Table 9. Gap of some solids
Material	E_g (eV)
cesium hexachloroplatinate	2.16
PuPt2	0
Pu3S4	0.5
Pu2TeO2	0.65
PuB2C	0
PuPd3	0
PuAl2	0
plutonium monocarbide	0
plutonium	0
Rb4GeP4S12	3.0